AgNb0.35Ta0.65O3 is known to have a bandgap of about 3.0 eV. Take the bandgap of SrTa2O6 (orthorhombic) to be approximately 4.4 eV. Pentatantalum trisilicide is metallic, so its bandgap is 0 eV. What is the bandgap of Y2Ta2O5N2? It is 2.2 eV. How wide is the bandgap in TaON (P21/c)? It's approximately 2.4 eV. OsTa is metallic, so its bandgap is 0 eV.